Silver orthoperiodate (Ag5IO6) is a semiconductor with a band gap of approximately 1.4 eV.

The valence and conduction bands of SbI3(S8)3 are separated by around 2.52 eV.

The conduction band of ditellurium iodide lies around 0.69 eV above its valence band.

The conduction band of Sb0.4Bi0.6SeI lies 1.34 eV above its valence band.

Rubidium hexaiodotellurate(IV) exhibits a band gap of 1.43 eV.

What is the band gap of cobalt iodate (Co(IO3)2)? It is 3.7 eV.

InI3 (P21/c) exhibits a band gap of approximately 2.71 eV.

The conduction band of RbAu(IO3)4 lies 2.5 eV above its valence band.

Bismuth oxide iodide (BiOI) is a semiconductor with a band gap of 1.79 eV.

For caesium triiodide, $E_g$ = 1.79 eV.